CeCoGe2 is a metal (E_g = 0 eV).

The conduction band of CoGeTe lies approximately 0.6 eV above its valence band.

TlHgCl3 is characterized by a band gap of 2.74 eV.

Bi1.5Sb0.5YO4Cl (E_g = 2.1 eV) is a semiconductor.

Nd3WO6Cl3 is a wide-gap material. Its band gap is around 3.66 eV.

DyOCl exhibits a band gap of 5.72 eV.